Reported measurements

Experiment gives Na4PbO4 (P-1) a unit cell of a = 5.922 Å, c = 8.985 Å.
Experiment gives Bi2PbS4 (Pnma) a unit cell of a = 11.802 Å, b = 4.076 Å, c = 14.569 Å, 25.03 Å³ per atom.